The band gap is 3.61 eV for CuBS₂ and 2.04 eV for Ca₂CuO₂Cl₂.